Values from experiment

In the laboratory, BaNd2In2O7 (P42/mnm, powder, two-layer Ruddlesden-Popper, tetragonal) shows a unit cell of a = 5.892 Å, c = 20.469 Å.

According to lab measurements, C7H8N2O2 (Cc, 150 K) has a unit cell of b = 11.63 Å.

According to lab measurements, In0.93Hg0.07 (I4/mmm, 78 K) has a unit cell of c = 4.769 Å.

In the laboratory, Tb2Si3Rh (P63/mmc) shows a unit cell of a = 8.11 Å, c = 7.86 Å.

In the laboratory, Cr2CuH4O9 (P21/c) shows a unit cell of 11.31 Å³ per atom.

In the laboratory, KCdH8Ru2C4O18 (P-1, 293 K) shows a unit cell of 12.35 Å³ per atom.

According to lab measurements, Ba3InRu2O9 (P63/mmc, 6-layer polytype, powder, 3.5 K) has a unit cell of a = 5.795 Å, c = 14.274 Å.

According to lab measurements, La2O3 (P-3m1, powder, P-3m1 lanthanum oxide) has a unit cell of a = 3.937 Å, c = 6.132 Å.

In the laboratory, Y2S2O (P21/c, 293 K) shows a unit cell of a = 8.255 Å, b = 6.885 Å, c = 6.853 Å.

In the laboratory, NdCo2Ge2 (I4/mmm, powder, ThCr2Si2-type tetragonal, 300 K) shows a unit cell of a = 4.04 Å, c = 10.17 Å.

According to lab measurements, C10H14FeN4O12 (P-1, 292 K) has a unit cell of 9.23 Å³ per atom.

In the laboratory, SmMnO3 (Pnma) shows a unit cell of a = 5.854 Å, b = 7.468 Å, c = 5.365 Å, 11.73 Å³ per atom.

In the laboratory, Na3ErCl6 (P21/c) shows a unit cell of a = 6.845 Å, b = 7.252 Å.

In the laboratory, Yb3In3Ge2Au (P-62m) shows a unit cell of a = 7.315 Å, c = 4.421 Å.

According to lab measurements, PrBrO (P4/nmm, 293 K) has a unit cell of a = 4.067 Å, c = 7.467 Å, 20.59 Å³ per atom.

According to lab measurements, Na6UMo4O18 (P-1) has a unit cell of 14.95 Å³ per atom.

According to lab measurements, BaClF (P4/nmm) has a unit cell of a = 4.394 Å, c = 7.225 Å, 23.25 Å³ per atom.

In the laboratory, ErH2 (Fm-3m) shows a unit cell of a = 5.123 Å.

According to lab measurements, Ta2NiSe5 (C2/c, monoclinic low-temperature phase, 125 K) has a unit cell of a = 3.487 Å, b = 12.805 Å, c = 15.634 Å.

In the laboratory, Ba0.4Sr0.6TiO3 (Pm-3m, film) shows a unit cell of a = 3.954 Å.

In the laboratory, HfS3 (P21/m) shows a unit cell of a = 5.092 Å, b = 3.595 Å, c = 8.967 Å.

According to lab measurements, Ge0.985Ti0.015Te (R3m, 295 K) has a unit cell of a = 4.167 Å, c = 10.636 Å.

In the laboratory, SiN2 (Pa-3) shows a unit cell of a = 4.437 Å.

In the laboratory, MgB2 (P6/mmm) shows a unit cell of a = 3.085 Å, c = 3.523 Å, 9.68 Å³ per atom.